PdAuScAl
Band gap: 0 eV

silver aluminate (AgAlO₂)
Band gap: 2.95 eV

aluminum selenide (Al₂Se₃)
Band gap: 3.1 eV

UCoAl
Band gap: 0 eV

Mo₂Ti₂AlC₃
Band gap: 0 eV

CeAl₄Ni
Band gap: 0 eV